Table 1. Gap of some solids
Material	$E_g$ (eV)
Ba2WO5	3.9
BT2	3.4